{"formula": "GdTiGe (I4/mmm)", "source": "experimental", "unit cell": "a = 4.07 Å, c = 15.47 Å, 21.3 Å³ per atom"}
{"formula": "CaMgSi (Pnma, powder)", "source": "experimental", "unit cell": "a = 7.48 Å, b = 4.43 Å, c = 8.3 Å"}